Table 2. Band gap of some solids
Material	Eg (eV)
AgInGeSe4	1.58
GeIrZr	0
Ta2Ge	0
UIrGe	0
Y2PdGe3	0
Ca3Ir4Ge4	0
Ag2GeS3	1.98
Ge10Ir4Y5	0
Cs2ZnGe3S8	3.32
GeS0.39Se0.61	1.33